Re3B (Cmcm, 298 K) by measurement -> heat capacity 86 J/(mol K)
Er (P63/mmc, 298.15 K) by measurement -> heat capacity 28.1 J/(mol K)
Ag2CrO4 (Pnma, 298.15 K) by measurement -> heat capacity 142.3 J/(mol K)
Yb (Fm-3m, 298.15 K) by measurement -> heat capacity 26.7 J/(mol K)
Fe2SiO4 (Fd-3m, 298 K) by measurement -> heat capacity 131.1 J/(mol K)
PbI2 (P-3m1, 298.15 K) by measurement -> heat capacity 77.4 J/(mol K)
Au (Fm-3m, 298.15 K) by measurement -> heat capacity 25.22 J/(mol K)
V (Im-3m, 295 K) by measurement -> heat capacity 24.96 J/(mol K)
VN (Fm-3m, 298.16 K) by measurement -> heat capacity 38 J/(mol K)
B (R-3m, 298.15 K) by measurement -> heat capacity 11.1 J/(mol K)
Ni2SiO4 (Pnma, 298.15 K) by measurement -> heat capacity 123.1 J/(mol K)
C6H4N2O4 (P21/c, 298.15 K) by measurement -> heat capacity 200 J/(mol K)
Ca (Fm-3m, 298.15 K) by measurement -> heat capacity 25.72 J/(mol K)
Ti2O3 (R-3c, 298.15 K) by measurement -> heat capacity 97.4 J/(mol K)
FeTe2 (Pnnm, 298.15 K) by measurement -> heat capacity 73.65 J/(mol K)
CdSO4 (Pmn21, 298.15 K) by measurement -> heat capacity 99.6 J/(mol K)
Ni2SiO4 (Fd-3m, 298.15 K) by measurement -> heat capacity 120.8 J/(mol K)
AlHO2 (Pnma, 298.15 K) by measurement -> heat capacity 53.08 J/(mol K)
Mn3O4 (I41/amd, 298.15 K) by measurement -> heat capacity 142 J/(mol K)
AlP (F-43m, 300 K) by measurement -> heat capacity 42.14 J/(mol K)
NbI2O (C2, 293 K) by measurement -> heat capacity 97.92 J/(mol K)
PbSiO3 (P2/c, 298.15 K) by measurement -> heat capacity 90 J/(mol K)
MoO2 (P21/c, 298.15 K) by measurement -> heat capacity 56.01 J/(mol K)
AgNO3 (Pbca, 298.15 K) by measurement -> heat capacity 93.1 J/(mol K)
V2O5 (Pmmn, 298.15 K) by measurement -> heat capacity 127.7 J/(mol K)
Fe2O3 (R-3c, 298.15 K) by measurement -> heat capacity 103.9 J/(mol K)
Al4C3 (R-3m, powder, 298.15 K) by measurement -> heat capacity 116.8 J/(mol K)
ZnS (F-43m, 298.15 K) by measurement -> heat capacity 45.76 J/(mol K)
SrCu2As2 (I4/mmm, ThCr2Si2-type tetragonal, 300 K) by measurement -> heat capacity 124 J/(mol K)
KBrO3 (R3m, 298.15 K) by measurement -> heat capacity 105.2 J/(mol K)
Np (Pnma, 295 K) by measurement -> heat capacity 29.62 J/(mol K)
Be3N2 (Ia-3, powder, 298.15 K) by measurement -> heat capacity 64.8 J/(mol K)